Pb3Sb8S15 is known to have a band gap of about 1.6 eV.

For Pb9Sb8S21, E_g = 1.5 eV.

The band gap in CrSbSe3 amounts to approximately 0.7 eV.

It takes 2.06 eV to lift an electron across the band gap of Y4GaSbS9.